Measured properties

Si (Fd-3m) was studied experimentally, and its Debye temperature equals 645 K.

YNi2B2C (I4/mmm, elastic, 77 K) was studied experimentally, and its Debye temperature equals 501 K.

PbSe (Fm-3m, ceramic, rock salt, calorimetric) was studied experimentally, and its Debye temperature equals 153 K.

YZn (Pm-3m, elastic) was studied experimentally, and its Debye temperature equals 306.8 K.

Nb0.8CoSb (F-43m, 98% dense, elastic) was studied experimentally, and its Debye temperature equals 385 K.

Mo0.8Re0.2 (Im-3m, calorimetric) was studied experimentally, and its Debye temperature equals 420 K.

As measured, Ir0.90Sb0.84Se (P213, calorimetric) is found to have a Debye temperature of 288 K.

SrGe3Pt (I4mm, polycrystal, calorimetric) was studied experimentally, and its Debye temperature equals 271 K.

La3Ru4Sn13 (Pm-3n, polycrystal, calorimetric) was studied experimentally, and its Debye temperature equals 150 K.

As measured, MgSiO3 (Pbca, elastic) is found to have a Debye temperature of 732 K.

Y3Ir (Pnma, ceramic, cementite Fe3C-type orthorhombic, calorimetric) was studied experimentally, and its Debye temperature equals 197 K.

As measured, TlBi2 (P6/mmm, ceramic, hexagonal AlB2-type, calorimetric) is found to have a Debye temperature of 104 K.